compound	value (lab-measured) [meV]
GaSb (F-43m, 80 K): Shift of the fundamental absorption edge to lower energy (positive = red shift) in GaSb doped with 2e18 Ni per cm3 (amount added, about 0.01% of the Ga sites), relative to undoped GaSb, at 80 K	30
PbSe (Fm-3m, 3.5 K): Energy of the resonant Cr2+/3+ donor level above the conduction-band bottom of PbSe (positive = inside the conduction band), from Fermi-level pinning at 3.5 K in Pb1-xCrxSe with x from 0.004 to 0.01	125
SiC (R3m, 15-layer polytype, 77 K): Ionisation energy of the Al acceptor (level above the valence band top) in 15R-SiC, shallower of the two hexagonal-like sites; dilute Al, about 1e18 cm-3; uncertainty about 2 meV	206
P (Cmce, nanostructure, 1 layer): Work function of the gold substrate minus that of a one-layer black phosphorus sheet lying on it (positive means the sheet's is lower); 514 ± 15 meV, against 693 meV for thick flakes, so the work function rises on thinning	514
AlGaAs2 (F-43m, film): Activation energy (approximate) of the dominant Ge acceptor level, measured up from the valence band edge, in random Al0.40Ga0.60As, which is poorer in Al than AlGaAs2 (x = 0.5). The level deepens steadily with Al fraction over x = 0.22 to 0.40	160
GdBiPd (F-43m, film): Transport activation gap of a [110]-oriented GdPdBi thin film, lower than the roughly 70 meV quoted for the bulk; the authors ascribe the narrowing to the film's lattice strain of about 1%, not to confinement (one film, thickness not stated)	10.2
CdSe (P63mc, 2 K): s-d exchange constant N0α between conduction-band electrons and the spins of V2+ on Cd sites in wurtzite CdSe (0.086% V; positive is ferromagnetic; ±10 meV)	269
GaSb (F-43m): Largest decrease of the band gap, relative to pure GaSb, in a series of layers with up to 1.4% of the Sb atoms replaced by N (positive means the gap narrows)	300
La2NiO4 (Cmce, film, 12 nm, 16 K): Nearest-neighbour Ni-Ni exchange J1 (S = 1, each pair counted once, positive is antiferromagnetic) under nominal -1.9% compressive biaxial strain in the NiO2 plane (on LaAlO3, a = 3.793 Å against the source's bulk 3.868 Å); J1 rises with compression	34.12
AlAs (F-43m, film, 5 nm): Approximate binding energy of an isolated Si donor (on the Al site rather than the As site) below the growth-axis X-valley (X-Z) subband, at the centre of a 5 nm AlAs layer between GaAs; a confined layer, not bulk	50
Si (Fd-3m): Depth below the conduction-band minimum of the first donor level (0/+) of substitutional Te in silicon: ground-state binding energy of neutral Te, dilute limit (positive = below the band edge)	198.8
CdTe (F-43m, film): Position of the metastable, lattice-relaxed indium (DX) level in In-doped CdTe above the conduction band edge at ambient pressure (positive means resonant with the conduction band)	110
SiC (P63mc, 4-layer polytype): Donor activation energy (depth below the conduction band edge) in sulfur-implanted n-type 4H-SiC; the shallower of two levels in a fit that assumes one each for the hexagonal and cubic sites	275
Pd (Fm-3m, surface, (111) face, fcc, 300 K): work function change relative to clean Pd(111), minimum at 2.0 ML Cu	-725
GaTe (C2/m, 12 K): Height above the valence band maximum of the shallower of two acceptor levels in as-grown p-type GaTe that are commonly attributed to Ga vacancies (defect identity and site not established directly)	102
GaN0.0152Sb0.9848 (F-43m, zinc blende, 295 K): reduction of the direct gap relative to GaSb at 1.52% N (a difference, not the absolute gap)	320
La2NiO4 (Cmce, film, 12 nm, 16 K): Next-nearest-neighbour in-plane Ni-Ni exchange J2 (S = 1, each pair counted once, positive is antiferromagnetic) under nominal -0.2% compressive biaxial strain in the NiO2 plane (on NdGaO3, a = 3.859 Å against the source's bulk 3.868 Å)	4.35
GaCuS2 (I-42d): Approximate ionisation energy, above the valence-band maximum, of the acceptor in sulfur-annealed CuGaS2, tentatively ascribed to cation vacancies (not specified whether Cu or Ga)	130
Al2GaN3 (P63mc, film): Effective activation energy of the Si donor (depth below the conduction band, positive) in wurtzite Al0.7Ga0.3N with 6.8e19 cm-3 Si	7
CdS (P63mc, film, 77 K): Downward shift of the near-band-edge photoluminescence energy when CdS changes from wurtzite to zinc blende, at 77 K (positive means lower in zinc blende)	96
MnBi (P63/mmc, 5 K): Heisenberg exchange constant J5 in ferromagnetic MnBi between fifth Mn neighbours, within one Mn plane (6 neighbours, 7.418 A); H = sum over pairs of J Si.Sj, negative favours parallel spins	-1.29
Co3(SnS)2 (R-3m): Energy of the primary (sharpest) electronic bound state at a single sulfur vacancy in the top layer of the S-terminated (0001) cleavage surface, relative to the Fermi level (negative is below it, occupied). This is an electronic level, not a formation energy	-283
PdSe2 (Pbca): Activation energy of the acceptor level assigned to Ir on the Pd site, measured upward from the valence band maximum, in crystals with about 3-10 ppm Ir; upper end of the 59-71 meV range from Arrhenius fits of resistivity and Hall data at 180-300 K	71
CdTe (F-43m, film, 295 K): Approximate decrease of the room-temperature band gap of CdTe (positive means a narrower gap) on implanting 4 mol% O and pulsed-laser melting. Only part of the O takes Te sites: that fraction was not measured, and is about 0.012 by a band-anticrossing estimate from this same shift	130